The gap of Pb5Sb8S17 (1.5 eV) is narrower than that of KSb5S8 (1.82 eV). How wide is the gap in KYGeS4? It's about 3.15 eV. Chromium antimony trisulfide (E_g = 0.9 eV) is a semiconductor.